Table 9. Band gap of some solids
Material	Eg (eV)
ScVO4	3.49
EuScCuS3	1.63